Experimental results

Task: give the experimental result for NaLi5Sn4 (R3m).
Answer: unit cell a = 4.71 Å, c = 31.72 Å, 20.31 Å³ per atom

Q: What unit cell has been measured for C3H2 (P21/c, 295 K)?
A: 10.26 Å³ per atom.

Task: give the experimental result for Ba2MoO3F4 (Cc, powder).
Answer: unit cell a = 11.46 Å, b = 9.36 Å, c = 7.24 Å

Task: give the experimental result for NbIr (P4/mmm).
Answer: unit cell a = 2.848 Å, c = 3.859 Å, 15.65 Å³ per atom

Task: give the experimental result for ErP4HO12 (P21/c).
Answer: unit cell 12.63 Å³ per atom

Q: What unit cell has been measured for As2O3 (P21/c)?
A: b = 12.99 Å.

Task: give the experimental result for Na5Fe3F14 (P21/c, 293 K).
Answer: unit cell 12.89 Å³ per atom

Task: give the experimental result for NaBPt3 (P6/mmm).
Answer: unit cell a = 5.547 Å, c = 5.504 Å, 14.67 Å³ per atom

Q: What unit cell has been measured for SrAl4 (I4/mmm, 293 K)?
A: a = 4.489 Å, c = 11.276 Å.

Task: give the experimental result for Dy3Mg0.5SiS7 (P63).
Answer: unit cell a = 9.843 Å, c = 5.627 Å

Q: What unit cell has been measured for Mn3ReO6 (P21/c, 120 K)?
A: a = 5.271 Å.

Q: What unit cell has been measured for ZrCo0.7Ni0.3 (Pm-3m)?
A: a = 3.199 Å.

Q: What unit cell has been measured for KC4O6N2H6SF (P-1)?
A: 10.62 Å³ per atom.

Task: give the experimental result for FeP (Pna21).
Answer: unit cell a = 5.193 Å, b = 5.792 Å, c = 3.099 Å, 11.65 Å³ per atom

Q: What unit cell has been measured for S (P21/c)?
A: 24.30 Å³ per atom.

Task: give the experimental result for Gd0.88Yb0.1Er0.02VO4 (I41/amd, nanostructure).
Answer: unit cell a = 7.193 Å, c = 6.339 Å